Band gap
- Ag2MoO4: 3.38 eV
- MoRuP: 0 eV
- VMoO5: 1.6 eV
- MoBe12: 0 eV
- RhMo: 0 eV
- Mo6Te6I2: 0 eV
- Ba2Mo15Se19: 0 eV
- BaHfN2: 2.17 eV
- InN: 0.7 eV
- MnGeN2: 2.5 eV